Zn(OH)F possesses a forbidden gap of about 3.6 eV.

The forbidden gap in Pb4(BO3)2SO4 amounts to around 3.65 eV.

For Cu(OH)Cl, the forbidden gap is approximately 2.4 eV.

The accepted value for the forbidden gap of AgIn0.95Sn0.05O2 is 2.05 eV.

The forbidden gap of Ni3V2O8 (2.29 eV) is narrower than that of Ti0.9532V0.0468O2 (3.12 eV).